zinc ferrite (ZnFe2O4)
Band gap: 1.9 eV

ferric vanadate (FeVO4)
Band gap: 2.1 eV

GeO2 (rutile)
Band gap: 4.68 eV

CsHf0.5W1.5O6
Band gap: 3.5 eV